Table 5. Band gap of some solids
Material	$E_g$ (eV)
Sb0.4Bi0.6SeI	1.34
IrI3	1.49